{"formula": "Os (P63/mmc, powder): Slope of the axial ratio c/a with hydrostatic pressure between 0 and 25 GPa (c/a = 1.579933 at zero pressure; positive means c/a rises), from a linear fit to the X-ray data of Occelli et al. (2004)", "source": "experimental", "value [1e-4 1/GPa]": 1.23}